Laboratory data

Experiment gives BaCa2MgSi2O8 (P-3) a unit cell of a = 5.427 Å, c = 6.795 Å, 12.38 Å³ per atom.

Experiments find that Gd3Co3Ga (Cmcm) has a unit cell of a = 4.119 Å, b = 10.08 Å, c = 13.14 Å.

Experiments find that Ag2Pd3S (P4132, 293 K) has a unit cell of a = 7.229 Å.

Experiment gives NdB4 (P4/mbm, powder, 295 K) a unit cell of a = 7.22 Å, c = 4.103 Å.

Experiments find that VTe2 (P-3m1, film, 1 layer) has a unit cell of a = 3.63 Å.

Experiments find that CsFeP2O7 (P21/c, 293 K) has a unit cell of 14.09 Å³ per atom.

Experiments find that FePH5C3N4O3F6 (P-1, 173 K) has a unit cell of 12.55 Å³ per atom.

Experiments find that B8Ru11 (Pbam) has a unit cell of a = 11.342 Å, b = 11.609 Å, c = 2.836 Å, 9.83 Å³ per atom.